Reported measurements

- U2InPt2 (P42/mnm, powder, 295 K): linear compressibility along a, -(1/a) da/dp: value (measured) 0.22 1/Mbar